Table 6. Energy gap of some solids
Material	E_g (eV)
Si4Al2O2N6	6.2
Ba3Si6O12N2	5.25
Zn2NCl	3.21
ZnCN2	4.32
BC2N	2.0
AlN	6.2